Measured properties

When TbMg2Cu9 (P63/mmc, by heat capacity, resistivity and susceptibility, on a single crystal) is measured, the Néel temperature is 11.9 K. Researchers measured Cr2GaN (P63/mmc, for a spin-density wave) and found that its Néel temperature is 170 K. When Sm2Sn2O7 (Fd-3m, from the heat capacity, on a polycrystal) is measured, the Néel temperature is 0.44 K. Researchers measured HoAl3 (R-3m, by magnetic susceptibility, on an arc-melted polycrystal) and found that its Néel temperature is 9.8 K.